PuS
Bandgap: 0.24 eV

PuB₂C
Bandgap: 0 eV

PuPd₃
Bandgap: 0 eV

Pu
Bandgap: 0 eV

PuRh₂
Bandgap: 0 eV

RbPAuSe₃
Bandgap: 1.95 eV